LiGaO₂'s band gap is approximately 5.6 eV.

Li0.5Zn0.5Ge1.5Ga0.5N3 is characterized by a band gap of 3.27 eV.

Eg(Li₂La₂Ti₃O₁₀) = 3.64 eV.

The accepted value for the band gap of LiBiO₃ is around 1.63 eV.